Uranium diboride has no forbidden gap: it is a metal.

Lutetium nickel borocarbide is metallic, so its forbidden gap is 0 eV.